Table 5. Forbidden gap of some solids
Material	E_g (eV)
Cs4CuSb2Cl12	1.0
RbHgSbSe3	1.75
Mn(SbO2)2	2.65
Sr2InSbO6	4.2
U3Sb4Rh3	0
Ag5SbS4	1.6